Forbidden gap
- GeO2 (rutile): 4.68 eV
- CsMg0.25W1.75O6: 3.5 eV
- Ba3(VO4)2: 3.8 eV
- CuAl0.75Ga0.25O2: 3.17 eV
- KGd(WO4)2: 4.3 eV
- Ca0.98Mg0.02TiO3: 3.44 eV